## Na2Fe2Se2O (I4/mmm, 295 K)
Measured results
unit cell: c = 14.67 Å

## K3NbAs2O9 (Pnma)
Measured results
unit cell: a = 22.389 Å, b = 5.436 Å, c = 7.87 Å, 15.96 Å³ per atom

## C10H8BrNO2 (P-1)
Measured results
unit cell: 10.94 Å³ per atom

## CuH20C6N4O6 (P-1, 167 K)
Measured results
unit cell: 8.40 Å³ per atom

## Hf3P3Pd4 (Pnma, 295 K)
Measured results
unit cell: a = 16.34 Å, b = 3.787 Å, c = 9.954 Å, 15.40 Å³ per atom

## C6H6O4N2S (Cc, 291 K)
Measured results
unit cell: 10.65 Å³ per atom

## C23H6F10O2S2 (P-1, 293 K)
Measured results
unit cell: 12.06 Å³ per atom

## Ag0.782Pd0.218 (Fm-3m, 152 nm)
Measured results
unit cell: a = 4.046 Å

## TiCrAgS4 (P-3m1)
Measured results
unit cell: a = 3.446 Å, c = 6.455 Å

## KVF6 (R-3, powder)
Measured results
unit cell: c = 7.38 Å

## ZnH2O2 (P212121, 5 K)
Measured results
unit cell: a = 4.886 Å, b = 5.126 Å, c = 8.507 Å, 10.65 Å³ per atom

## Co0.48Pt0.52 (Fm-3m)
Measured results
unit cell: a = 3.782 Å

## Sc1.94Cr0.06W3O12 (Pbcn)
Measured results
unit cell: a = 13.309 Å, b = 9.572 Å

## C2H3O2N2 (P-1, 293 K)
Measured results
unit cell: 9.98 Å³ per atom

## Si0.965Al0.041O2H0.017 (P42/mnm, 300 K)
Measured results
unit cell: a = 4.196 Å, c = 2.672 Å

## Cu0.01Bi2TeSe2 (R-3m)
Measured results
unit cell: a = 4.218 Å, c = 29.458 Å

## Ti1.056Fe1.839Mo0.105 (P63/mmc)
Measured results
unit cell: a = 4.82 Å, c = 7.9 Å

## La1.7Ba0.3NiO4 (I4/mmm)
Measured results
unit cell: a = 3.848 Å, c = 12.813 Å

## La3Zn4Pd4 (Immm)
Measured results
unit cell: c = 14.407 Å

## Mn2.8Ga (I4/mmm, 300 K)
Measured results
unit cell: a = 3.908 Å, c = 7.105 Å

## Bi2TeIClO8 (Cc, 293 K)
Measured results
unit cell: 16.33 Å³ per atom

## C18H16N2O4 (P-1, 293 K)
Measured results
unit cell: a = 5.741 Å, b = 8.219 Å, c = 8.838 Å

## LaCoPO (P4/nmm, powder, 1111-type tetragonal, 300 K)
Measured results
unit cell: c = 8.365 Å

## MnH8C6SN2O4 (Cmcm, 293 K)
Measured results
unit cell: a = 6.611 Å, b = 7.396 Å, c = 16.968 Å, 9.43 Å³ per atom